Pb0.97Ge0.03Se
Energy gap: 0.25 eV

Li2BaSnSe4
Energy gap: 2.18 eV

lithium aluminum diselenide
Energy gap: 3.6 eV

SnSe0.8Te0.2
Energy gap: 0.6 eV

SnZrSe3
Energy gap: 1.07 eV

FeNb4Se8
Energy gap: 0 eV

SnS0.3Se0.7
Energy gap: 0.91 eV

AgCd2GaSe4
Energy gap: 1.7 eV

CsHgSbSe3
Energy gap: 1.65 eV

PbTe0.55Se0.35S0.1
Energy gap: 0.32 eV